Take the band gap of Zn0.25Mn0.75Ga2Se4 to be around 2.52 eV. GaAs0.4P0.6's band gap is about 2.1 eV. GaNb4Se8 possesses a band gap of 0.12 eV. Cu0.65Ga0.615Ge0.375S2 has a 2.36 eV band gap. The band gap of lithium gallium ditelluride is 2.31 eV. The band gap of Al8Fe4Np is 0 eV, as it is metallic. Consider potassium iron disulfide (KFeS2), which has a band gap of about 0.35 eV. Tm(FeGe)2 is metallic, so its band gap is 0 eV. The band gap in FeNiSb6 amounts to 0.16 eV. Iron pyroborate possesses a band gap of approximately 3.6 eV.